Table 3. Band-gap energy of some solids
Material	$E_g$ (eV)
Rb₂LiVO₄	3.8
LiH₃(SeO₃)₂	4.9
Li0.02Mg0.99Zr0.99N2	2.0
K₃Li₂Nb₅O₁₅	3.2
Li₂CdGeS₄	3.15
Li0.062Ni0.938O	3.89
Li₂Mg₂Ge₂S₆	3.18
Li₂La₂Ti₃O₁₀	3.64
Li₂CdGeSe₄	2.5
lithium lutetium fluoride	11.0